NaMo₆S₈ is a metallic conductor, and has no energy gap. E_g(dirhodium trisulfide) = 0.8 eV. With an energy gap of approximately 3.3 eV, boron thiophosphate is a wide-gap material. V0.3333TiS2 is a metal, with no energy gap.